The energy gap of CuAlGaO4 is 1.87 eV. LiSrAlF6 is an insulator. Its energy gap is 10.4 eV. Al2Te3 exhibits an energy gap of 2.5 eV. Er2Al3Si2 is a metal ($E_g$ = 0 eV). Al4SiO8 is known to have an energy gap of 7.7 eV. What is the energy gap of MoAl3? It has none, as it is a metal. What is the energy gap of Cr2AlC? It has none, as it is a metal. Ca5Al2Sb6 is characterized by an energy gap of approximately 0.5 eV. The energy gap in AlF3 amounts to 11.0 eV. Al0.8Ga0.2Sb is a semiconductor with an energy gap of 1.49 eV.